Cr3Si is a metallic conductor, and has no band gap.

Cs2Cr3As3 has no band gap: it is a metal.

How wide is the band gap in CrFeO3? It's 1.67 eV.

E_g(Cr2O3) = 3.4 eV.